The band gap is 5.47 eV for lithium magnesium germanate (Li2MgGeO4), 3.7 eV for magnesium titanate (MgTiO3), 2.8 eV for CaMg1.42Zn0.58N2, 2.62 eV for Li2MgSnSe4, 0.26 eV for calcium magnesium silicide (CaMgSi) and 7.21 eV for Sr2Mg(BO3)2.